Reported measurements

Researchers measured C20H12N4O2S2 (P21/c, 103 K) and found that its unit cell is a = 4.75 Å, b = 10.04 Å.
Researchers measured Gd4Co2InGe4 (C2/m, 173 K) and found that its unit cell is a = 15.55 Å, b = 4.25 Å, c = 7.06 Å.